Table 7. Band gap of some solids
Material	E_g (eV)
Li2Pt3B	0
CePt3B	0
Rb2PtI6	1.33
Cs2PtCl6	2.16
Pt3Th7	0
UPt	0